Reported measurements

composition	value (measured) [K]
InAs (F-43m, film): Ferromagnetic Curie temperature with 5% of In replaced by Fe and electron doping by Be (the same film without Be is paramagnetic)	15
Eu(AlGa)2 (I4/mmm): Néel temperature (antiferromagnetic order of Eu) with Ga on about 64% of the Al (4d) sites, EuGa3.28Al0.72; lowered from 19.0 K in ordered EuGa2Al2	12.7
Mn2AlB2 (Cmmm, powder): Curie temperature (ordering of the ferromagnetic component) with 50% of the Mn replaced by Fe	130
Sr2CuWO6 (I4/m, powder): Néel temperature (three-dimensional long-range antiferromagnetic order) with all Sr replaced by Ba (x = 1, Ba2CuWO6); up from 24 K in unsubstituted Sr2CuWO6	28